Values from experiment

PrSi2Au2 (I4/mmm) | measured | unit cell a = 4.303 Å, c = 10.19 Å, 18.87 Å³ per atom
ReH4NO4 (I41/a, 120 K) | measured | unit cell a = 6.001 Å, c = 12.447 Å, 11.21 Å³ per atom
C6N4 (P21/c, 295 K) | measured | unit cell b = 6.21 Å
TmPt2 (Fd-3m) | measured | unit cell a = 7.556 Å, 17.97 Å³ per atom
Sc (P63/mmc) | measured | unit cell a = 3.296 Å, c = 5.275 Å, 24.81 Å³ per atom
TmCrO3 (Pnma, powder, 295 K) | measured | unit cell a = 5.512 Å, b = 7.508 Å, c = 5.213 Å
CaAg0.76Zn0.24 (Cmcm) | measured | unit cell a = 4.086 Å, b = 11.443 Å, c = 4.607 Å
C7H7Cl2NO2S (P-1, 299 K) | measured | unit cell 12.02 Å³ per atom